Some typical values of the energy gap are 0 eV for UGa3 and 0 eV for USn3.